- LaSe (Fm-3m, powder): Relative volume V/V0 of rock-salt LaSe compressed to 19 GPa, just before its transition to the CsCl type (V0 is the ambient-pressure volume; below 1 means compressed): value (measured) 0.84 1
- KTaO3 (Pm-3m, 4 K): Mode Grüneisen parameter, -dln(frequency)/dln(volume), of the zone-centre soft ferroelectric TO mode at 4 K under hydrostatic pressure (positive means the mode stiffens on compression): value (measured) 460 1
- Si (Fd-3m): Relative volume change dV/V0 per P atom in phosphorus-diffused Si (V0 is the volume of one Si atom; negative means the lattice contracts), as reported by Cohen in 1967: value (measured) -0.11 1
- Ti (P63/mmc): Diffraction Poisson ratio of the prismatic planes (c-axis declination 90 degrees) in polycrystalline alpha-Ti under elastic uniaxial tension at room temperature: minus the transverse lattice strain over the axial lattice strain, from the axial and transverse stiffnesses of the plane family. Positive means the spacing contracts across the load while it lengthens along it: value (measured) 0.46 1
- K (Im-3m, 4 K): Pressure derivative of the bulk modulus, dB/dP at zero pressure, of bcc potassium at 4 K, from compression up to about 2 GPa (positive: stiffens under pressure; B0 = 3.7 GPa): value (measured) 4.1 1
- Pd (Fm-3m, 1273 K): Minus the base-10 logarithm of the activity coefficient of V at infinite dilution in solid Pd at 1273 K, relative to pure V metal (positive means dissolving V is more favourable than in an ideal solution; uncertainty 0.08): value (measured) 5.93 1
- Ti (P63/mmc): Ratio of the resistivity of bcc (beta) Ti at its minimum (1186 K) to that of hcp (alpha) Ti at its maximum (1151 K), across the hcp to bcc transformation (below 1 means bcc is lower): value (measured) 0.91 1
- Al2CoO4 (Fd-3m, powder): Inversion parameter of CoAl2O4 annealed at 1200 degC and quenched: the number of Co atoms on octahedral Al sites per formula unit, each paired with an Al on a tetrahedral Co site (0 for the ideal normal spinel). Uncertainty 0.005: value (measured) 0.25 1
- YTiO3 (Pnma, powder, orthorhombic perovskite (GdFeO3 type), 295 K): B' at zero pressure from Birch equation of state fit: value (measured) 8.5 1
- GaAs (F-43m, 298 K): Hydrostatic pressure derivative dc44/dP of the adiabatic elastic constant c44 at 25 °C (positive: stiffens under compression): value (measured) 1.1 1
- CaS (Fm-3m): Pressure derivative of the bulk modulus of rock-salt CaS, B' = dB/dP at zero pressure (positive means it stiffens under compression), from the measured equation of state with B0 = 64 GPa: value (measured) 4.2 1
- Zn(CN)2 (Pn-3m, powder, cubic): B0', earlier experiment (ref. 3): value (measured) -6 1
- Ta (Im-3m, 295 K): Electrical resistance of tantalum at room temperature under a nominal pressure of 100,000 kg/cm2 (9.8 GPa on Bridgman's 1952 scale), as the ratio R/R0 to its resistance at 1 atm (below 1 means pressure lowers it; resistance, not corrected to resistivity): value (measured) 0.882 1
- Cu (Fm-3m, 295 K): Ratio R(p)/R(1 atm) of copper's electrical resistance at a pressure of 10,000 kg/cm2 (0.98 GPa) to that at one atmosphere, at room temperature; below 1 means that it falls under pressure. A resistance ratio, not corrected for the change of dimensions: value (measured) 0.981 1
- Sb (R-3m): Positional parameter z of Sb at (0,0,z), hexagonal axes, under a hydrostatic pressure of 26 kbar (2.6 GPa), to which it rises linearly from 0.23357 at 1 bar: value (measured) 0.238 1
- CuI (F-43m, 10 K): Mode Grüneisen parameter of the zone-centre TO phonon at 10 K, -dln(frequency)/dln(V) (positive means the mode stiffens under pressure), from hydrostatic pressure shifts up to about 2 GPa with a bulk modulus of 40.3 GPa: value (measured) 2.5 1
- MgWO4 (P2/c, powder, wolframite): B0', third-order Birch-Murnaghan: value (measured) 4.5 1
- NaNO3 (R-3c): Pressure derivative of the bulk modulus, K' = dK/dP, of calcite-type NaNO3 (positive means it stiffens under pressure; K0 = 258 kbar); uncertainty 1.5: value (measured) 6.6 1
- GaAs (F-43m, zinc blende, 4.2 K): ratio b/a of shear valence-band potential b to hydrostatic gap potential a (dimensionless; uses literature c11, c12): value (measured) 0.241 1
- CoPdO2 (R-3m, 300 K): Axial ratio c/a (hexagonal axes) under 9.9 GPa of hydrostatic pressure at room temperature, up from 6.2777 at ambient pressure: value (measured) 6.3285 1
- Ce(SiRu)2 (I4/mmm, 300 K): Poisson ratio -(strain along [010])/(strain along [100]) for uniaxial stress along [100] at 300 K, from measured elastic constants; positive means the other in-plane axis lengthens when [100] is compressed and shortens when it is stretched: value (measured) 0.084 1
- CaSe (Fm-3m): Pressure derivative of the bulk modulus, dB/dP at zero pressure, of NaCl-type CaSe, with B0 = 51 GPa (positive means it stiffens under compression): value (measured) 4.2 1
- Zr (P6/mmm, 295 K): Axial ratio c0/a0 of the pressure-induced omega phase, one common value (±0.002) reported for pure Zr and its alloys with Hf (alloys studied: 5.2, 21.1, 42.9 and 71.3 at.% Hf), so no change with Hf content was resolved: value (measured) 0.621 1
- MoN (P63mc, polycrystal): Pressure derivative dG/dP of the isotropic shear modulus of polycrystalline δ-MoN (G0 = 190.0 GPa), from sound velocities under pressure; positive means stiffening under compression; uncertainty 0.1: value (measured) 1.4 1